Laboratory data

LaMnSi2 (Cmcm, powder) was studied experimentally, and its unit cell equals a = 4.19 Å, b = 17.68 Å, c = 4.07 Å.
U(SO4)2 (Pbca) was studied experimentally, and its unit cell equals a = 9.4 Å, b = 8.98 Å, c = 13.49 Å.
As measured, Ce2Ge4Pt7 (Pnma) is found to have a unit cell of a = 19.87 Å, b = 4.09 Å, c = 11.44 Å, 17.9 Å³ per atom.
MnH3C2O3 (P21/c, 120 K) was studied experimentally, and its unit cell equals 9.6 Å³ per atom.
KNbO3 (Amm2, ceramic, orthorhombic perovskite, 300 K) was studied experimentally, and its unit cell equals a = 3.97 Å.
As measured, Fe2GeO4 (Fd-3m) is found to have a unit cell of a = 8.41 Å, 10.6 Å³ per atom.
GeO2 (P42/mnm) was studied experimentally, and its unit cell equals a = 4.39 Å, c = 2.86 Å.
ZnTe (F-43m) was studied experimentally, and its unit cell equals a = 6.09 Å, 28.2 Å³ per atom.
FeGa3 (P42/mnm, powder, 295 K) was studied experimentally, and its unit cell equals a = 6.27 Å, c = 6.56 Å.
As measured, C9H9NO4 (Cc, 295 K) is found to have a unit cell of 10.2 Å³ per atom.
As measured, OsO2 (P42/mnm, powder) is found to have a unit cell of a = 4.5 Å, c = 3.19 Å.
RhP2 (P21/c, powder) was studied experimentally, and its unit cell equals a = 5.74 Å, b = 5.79 Å, c = 5.83 Å.